The conduction band of Pu₃S₄ lies about 0.5 eV above its valence band.

Pt has a band gap of 0 eV. It is a metal.

Pb₄Pt is a metal, with no band gap.

PtSi has no band gap: it is a metal.

CePtSi is a metallic conductor, and has no band gap.

For PrPt₃Si, the band gap is zero.

SrPt₂Sb₂ is a metal ($E_g$ = 0 eV).

Another example is Cs₂PtCl₆, with a band gap of 2.16 eV.

For Bi₂Pt, the band gap is zero.

Cs₂PtI₆'s band gap is 1.3 eV.